- CaPd3O4 (Pm-3n, NaPt3O4-type, optical spectroscopy): band gap (experimental) 0.12 eV